Sn2SbS1.5Se0.5I3 is a semiconductor. Its band gap is approximately 1.55 eV.

E_g(CuInS0.4Se1.6) = 0.99 eV.

The band gap is 2.67 eV in CdGa2S2Se2, against 1.6 eV in Pb4SeBr6.

The band gap of Zr2SeC is 0 eV, as it is metallic.

Consider Sb2Se3, which has a band gap of 1.2 eV.

Sr3Sc2Ag2Se2O5 has a 2.4 eV band gap.

How wide is the band gap in ZnCr2Se4? It's 1.28 eV.

Tl2SiSe3 possesses a band gap of about 2.1 eV.

CuIn2Se3.5 is a semiconductor whose band gap is 1.22 eV.